LuNi₄P₂ has a band gap of 0 eV. It is a metal.

For SrTi(PO₄)₂, the band gap is around 3.6 eV.

CsCuPSe₃ is a semiconductor. Its band gap is 2.44 eV.

Cadmium silicon diphosphide (CdSiP₂) has a 2.2 eV band gap.